BaSn(PO4)2
Band gap: 3.65 eV

Ba2V2O7
Band gap: 3.09 eV

Ba2BiInSe5
Band gap: 1.4 eV

Ba2Mo15Se19
Band gap: 0 eV

Ba2NiWO6
Band gap: 3.2 eV

BaNb2P2O11
Band gap: 3.55 eV

BaCdGeSe4
Band gap: 1.77 eV

Ba3SiSe5
Band gap: 2.58 eV

Ba1.8H2.6I
Band gap: 3.1 eV

K2BaSnS4
Band gap: 3.09 eV